| Material | E_g (eV) |
|---|---|
| Sr3Sc2Cu2S2O5 | 3.14 |
| ScRuSi | 0 |